Some typical values of the band gap are 3.26 eV for Zn0.95Mg0.05O, 1.9 eV for magnesium heptaboride, 0.3 eV for Eu(MgBi)2, 7.0 eV for dicalcium magnesium disilicate (Ca2MgSi2O7), 0.75 eV for Mg2Ge0.4Si0.6, 3.06 eV for K2Mg0.5Zn2.5Se4, 2.08 eV for MnAs3H4S6N, 3.4 eV for manganese carbodiimide (MnCN2), 0 eV for Mn3Sn and 0.4 eV for Yb(MnSb)2.